Ni₂₁Zr₈ is a metal (E_g = 0 eV). EuZrS₃ is a semiconductor. Its band gap is 1.09 eV.